composition	unit cell (experimental)
Ca2MnAl0.5Ga0.5O5 (Pnma)	b = 15.164 Å
Sc2Re3Si4 (P41212)	a = 6.619 Å, c = 12.36 Å, 15.04 Å³ per atom
LuOI (P4/nmm)	a = 3.858 Å, c = 9.189 Å
Zn0.96Al0.04S (P63mc, nanostructure)	a = 3.79 Å, c = 6.202 Å
Cu0.1HfSe2 (P-3m1)	a = 3.748 Å, c = 6.158 Å
Tb2Ni2Ga (Immm, polycrystal)	b = 5.372 Å
CF5NOS (P-1)	a = 5.097 Å, b = 9.525 Å, c = 10.472 Å
NdHTe (P-6m2)	c = 4.29 Å
C6HO2NCl4 (P-1, 293 K)	16.62 Å³ per atom
AlSe2Cl4 (Pbam)	a = 13.223 Å, b = 13.245 Å, c = 9.266 Å, 28.98 Å³ per atom
RbTb2Ag3Te5 (Cmcm, 293 K)	a = 4.529 Å, b = 16.061 Å, c = 18.32 Å, 30.29 Å³ per atom
Sc2FeS4 (Fd-3m)	a = 10.525 Å, 20.82 Å³ per atom
Bi2Te3 (R-3m, powder, rhombohedral tetradymite, hexagonal setting, 300 K)	a = 4.385 Å, c = 30.497 Å
SrAg2 (Imma)	a = 4.817 Å, b = 7.71 Å, c = 8.263 Å, 25.57 Å³ per atom
SbH13C4SI5N (P212121, 293 K)	a = 8.495 Å, b = 12.819 Å, c = 15.694 Å, 17.09 Å³ per atom
CeSbRh (Pnma, 293 K)	a = 7.422 Å, b = 4.625 Å, c = 7.877 Å, 22.53 Å³ per atom
KCN7 (P21/c, 100 K)	14.36 Å³ per atom
YMgGa (P-62m, 293 K)	a = 7.269 Å, c = 4.42 Å, 22.47 Å³ per atom
Y0.7Er0.3Fe2 (Fd-3m, cubic C15 Laves phase, 300 K)	a = 7.334 Å
AmN (Fm-3m, powder)	a = 4.991 Å
GdCuSeO (P4/nmm)	a = 3.921 Å
BaMnO4 (Pnma)	a = 9.065 Å, b = 5.472 Å, c = 7.304 Å, 15.10 Å³ per atom
Ba0.776K0.224O2 (I4/mmm, 290 K)	a = 3.826 Å, c = 6.83 Å
Mg0.981Fe0.028Cr0.011Si0.979O3 (Pnma)	b = 6.903 Å
Fe2H3C2N3F5 (Imma, 296 K)	a = 7.49 Å, b = 9.155 Å, c = 9.464 Å, 10.82 Å³ per atom
C9H9NO4 (P-1, 294 K)	9.83 Å³ per atom
Cd2As2O7 (C2/m)	a = 6.945 Å, b = 9.037 Å, c = 4.853 Å
C3H6As4I6 (P21/c, 200 K)	23.51 Å³ per atom
Na2Ca3B5H2S2ClO18 (C2/c)	11.37 Å³ per atom
CaCr2P2O8 (C2/c)	12.50 Å³ per atom
TbNiAl4Ge2 (R-3m, polycrystal)	a = 4.085 Å, c = 30.857 Å
NbI2O (C2)	a = 15.18 Å, b = 3.92 Å, c = 7.52 Å